Bandgap
- Li2SnTeO6: 4.0 eV
- MgTe: 3.5 eV
- Pb0.8Sn0.2Te: 0.2 eV
- KAl0.33Te1.67O6: 2.05 eV
- Ba3Zn6(TeO6)(Si2O7)2: 4.4 eV
- Cu2Te: 1.04 eV
- KAgTeS3: 2.4 eV
- PbTe0.55Se0.35S0.1: 0.32 eV
- KCu4S2Te: 0 eV
- Sn1.03Te: 0.21 eV